Going from RbGeCl₃ to RbZn₂BO₃Cl₂, the energy gap rises from 3.9 eV to 6.26 eV.

Another example is Rb₂Sn₂S₈, with an energy gap of 2.16 eV.

The energy gap is 2.21 eV in Rb₃Ta₂AsS₁₁, against 1.45 eV in RbCu₂VS₄.

Eg(RbPb₂Nb₃O₁₀) = 2.6 eV.

The accepted value for the energy gap of Rb₄GeP₄S₁₂ is about 3.0 eV.

Eg(RbPAuSe₃) = 1.95 eV.

RbWTaO₆ is known to have an energy gap of about 3.8 eV.

How wide is the energy gap in Rb1.54Cu0.77Ti7.23O16? It's around 2.35 eV.